Some typical values of the bandgap are 0.22 eV for Hf₃Fe(CuS₄)₂ and 2.58 eV for Tl₃NbS₄.